Table 4. Band gap of some solids
Material	Eg (eV)
HoNi₂B₂C	0
CaNi₂As₂	0
Ca₂Pb	0.46
CaTaO₂N	2.4